For Cd₂NF, $E_g$ = 2.48 eV. C₈H₂₂N₂OBi₂I₈ has a 1.91 eV forbidden gap. The forbidden gap of lithium aluminum nitride (Li₃AlN₂) is 4.4 eV. Zinc cyanamide (ZnCN₂) is known to have a forbidden gap of approximately 4.32 eV. What is the forbidden gap of Zn0.51Ga0.49N0.49O0.51? It is 2.65 eV. NiC₂(SN)₂ possesses a forbidden gap of approximately 2.5 eV.